| Compound | E_g (eV) |
|---|---|
| V₂Zn₃O₈ | 2.96 |
| CuFeO₂ | 1.5 |
| BaIn₂O₄ | 2.8 |
| SbTaO₄ | 3.7 |